LuB2Ru3
Band gap: 0 eV

RuSb2
Band gap: 0.3 eV

ZrRuP
Band gap: 0 eV

RuSb
Band gap: 0 eV

Sr(RuO3)2
Band gap: 0.4 eV

MoRuP
Band gap: 0 eV

CeRu4As12
Band gap: 0.1 eV

RuSbTe
Band gap: 0.5 eV

Sn7Ru3
Band gap: 0 eV

BaRu2As2
Band gap: 0 eV